Another example is BiCuTeO, with a band gap of about 0.4 eV. For BiI, the band gap is 0.14 eV.